The band gap in K2SnAs2S6 amounts to 1.89 eV. Consider Pb0.83Sn0.17Se, which has a band gap of 0.11 eV. For Cu6Sn5, the band gap is zero. The band gap is 1.5 eV in Cu2FeSnS4, against 0.6 eV in SnSe0.8Te0.2. What is the band gap of CsSn2Br5? It is 3.3 eV.